How wide is the band gap in Zn₂BHO₄? It's around 5.33 eV.

Cr₃B₄ is a metallic conductor, and has no band gap.

What is the band gap of V₃B₂? It has none, as it is a metal.

B₁₂Y is metallic, so its band gap is 0 eV.

Li₂Pt₃B has no band gap: it is a metal.

With a band gap of 3.47 eV, B₁₂As₂ is a wide-gap material.